RuSbTe and Ca6Sb0.94Bi1.06N2 have bandgaps of 0.5 and 1.1 eV, respectively.

Consider KSb, which has a bandgap of around 0.9 eV.

LaSbSe2O has a bandgap of approximately 1.0 eV.

Another example is KSbP2S6, with a bandgap of about 2.9 eV.

Sr3AlSb3's bandgap is 0.7 eV.